Reported measurements

## Zn0.83Be0.17Se (F-43m, 295 K)
Experimental results
thermal conductivity: 4.4 W/(m K)

## Bi2Te2Se (R-3m, in the basal plane, subtracted, 300 K)
Experimental results
thermal conductivity: 1.4 W/(m K)

## AgTlI2 (I4/mcm, polycrystal, 300 K)
Experimental results
thermal conductivity: 0.25 W/(m K)

## KY(WO4)2 (C2/c, 295 K)
Experimental results
thermal conductivity: 3.3 W/(m K)

## YVO4 (I41/amd, along c, 295 K)
Experimental results
thermal conductivity: 12 W/(m K)

## PbSnSeTe (Fm-3m, subtracted, 295 K)
Experimental results
thermal conductivity: 0.55 W/(m K)

## KLu(WO4)2 (C2/c, along b, 300 K)
Experimental results
thermal conductivity: 2.4 W/(m K)

## Ca3TaGa3Si2O14 (P321, along c, 300 K)
Experimental results
thermal conductivity: 2.4 W/(m K)